Copper gallium diselenide (CuGaSe2)'s energy gap is approximately 1.68 eV.

Another example is Cu3ScS3, with an energy gap of around 1.86 eV.

Going from CsCe2CuSe4 to RbCuTeS3, the energy gap rises from 1.55 eV to 1.95 eV.

Cu2GeS0.6Se2.4 is characterized by an energy gap of 1.07 eV.

CuZr2 has no energy gap: it is a metal.

The conduction band of Ag3CuS2 lies 1.05 eV above its valence band.

CuInS1.2Se0.8's energy gap is around 1.16 eV.

PrCu2Si2 is a metal (Eg = 0 eV).

Eg(Cu6GeWSe8) = 1.59 eV.